Band gap
- Al0.08In1.92Se3: 1.8 eV
- aluminium antimonide: 1.6 eV
- AuAl: 0 eV
- Al4SiO8: 7.7 eV
- tristrontium aluminate: 6.3 eV
- copper aluminum selenide: 2.67 eV
- Mn3AlN: 0 eV
- CeCuAl3: 0 eV
- Cu4Al3: 0 eV
- Al2Y: 0 eV